LiLaSiS4 possesses an energy gap of 3.71 eV.

LaS is metallic, so its energy gap is 0 eV.

LaOs2 is metallic, so its energy gap is 0 eV.

It takes around 2.39 eV to lift an electron across the energy gap of La2CrO6.

E_g(CuLa3GeSe7) = 2.0 eV.

For LaRhSi, the energy gap is zero.